Consider tantalum nickel sulfide, which has a forbidden gap of 0.27 eV. YNi5 is a metal (Eg = 0 eV). With a forbidden gap of approximately 3.5 eV, Ni(HO)2 is a wide-gap material. Nickel phosphorus trisulfide is a semiconductor whose forbidden gap is 1.6 eV. For Sc6NiTe2, the forbidden gap is zero. La2MnNiO6 has a forbidden gap of 1.4 eV. For barium nickel tungstate (Ba2NiWO6), the forbidden gap is 3.2 eV. K(NiSe)2 is a metallic conductor, and has no forbidden gap. The forbidden gap of CeNi5 is 0 eV, as it is metallic. For NiHf2, the forbidden gap is zero.